Going from RuS1.96 to SrGeOS2, the gap rises from 1.38 eV to 3.9 eV.

Thallium antimony disulfide (TlSbS2) (E_g = 1.56 eV) is a semiconductor.

The conduction band of Cu2ZnSnS1.84Se2.16 lies 1.27 eV above its valence band.

Another example is calcium gallium sulfide, with a gap of approximately 4.2 eV.

Take the gap of Gd2SO2 to be 4.6 eV.